With a bandgap of 1.0 eV, Cu3AsS3 is a semiconductor.

Cu2Lu is a metal (E_g = 0 eV).

The accepted value for the bandgap of Ca2CuO3 is 1.7 eV.

The conduction band of Cu2PHO5 lies 3.2 eV above its valence band.

CuAlBrCl3 is known to have a bandgap of 4.39 eV.

For CuSbSe2, E_g = 1.1 eV.